| Compound | $E_g$ (eV) |
|---|---|
| Mn2CoGa | 0 |
| Ca3Co4Sn13 | 0 |
| CoC2(SN)2 | 3.2 |
| chromium triiodide | 1.2 |